Q: What unit cell has been measured for CePt5 (P6/mmm)?
A: a = 5.37 Å, c = 4.38 Å.

Task: give the experimental result for Ho2Zn17 (R-3m).
Answer: unit cell a = 8.957 Å, c = 13.126 Å, 16.00 Å³ per atom

Task: give the experimental result for Ga2O3 (C2/m, doped, beta, monoclinic).
Answer: unit cell a = 12.23 Å

Q: What unit cell has been measured for H5C5Br2N (Pca21, 297 K)?
A: a = 14.273 Å, b = 4.601 Å, c = 10.753 Å, 13.58 Å³ per atom.

Task: give the experimental result for TiOs (Pm-3m).
Answer: unit cell a = 3.07 Å, 14.47 Å³ per atom

Q: What unit cell has been measured for C3H5O8N3 (Cmc21, 293 K)?
A: a = 14.046 Å, b = 9.607 Å, c = 5.903 Å, 10.48 Å³ per atom.

Q: What unit cell has been measured for H5C6N5 (P-1, 293 K)?
A: 10.25 Å³ per atom.

Q: What unit cell has been measured for Cd3P2 (Pn-3m)?
A: a = 6.06 Å, 22.25 Å³ per atom.